BAs is a semiconductor whose band gap is 1.82 eV.

In3As1.989P1.011 is a semiconductor. Its band gap is 0.7 eV.

CrAsRh is a metal (E_g = 0 eV).

BaCo2As2 is metallic, so its band gap is 0 eV.

The band gap is 1.91 eV in GaAs0.6P0.4, against 0.7 eV in In3As2P.